| Compound | Band gap (eV) |
|---|---|
| Ba2AlSbS5 | 2.57 |
| Ba2FeBiS5 | 1.28 |
| BaTi(PO4)2 | 3.8 |
| Ba2NiWO6 | 3.2 |
| Cu2BaSnSeS3 | 1.8 |
| BaSe3 | 1.6 |